CuInTe2
Gap: 0.95 eV

Te
Gap: 0.33 eV

PbTe
Gap: 0.31 eV

In2Cu0.9AgTe4
Gap: 0.89 eV

Ga2SeTe2
Gap: 1.27 eV

Ir3Th
Gap: 0 eV

ThSeO
Gap: 1.65 eV

ThOs3B2
Gap: 0 eV

ThBe13
Gap: 0 eV

Ir3Th7
Gap: 0 eV